The band gap of EuRu4Sb12 is 0 eV, as it is metallic. With a band gap of 1.85 eV, EuH2 is a semiconductor. E_g(Eu(CdSb)2) = 0.52 eV. E_g(Ca0.999Eu0.001MgSi2O6) = 7.9 eV. The band gap in EuAgSeF amounts to about 2.11 eV. EuZn2Sb2 is a narrow-gap material whose band gap is 0.45 eV.